Laboratory data

Zn0.6879Cd0.3121S (P63mc) | experimental | unit cell a = 3.919 Å, c = 6.401 Å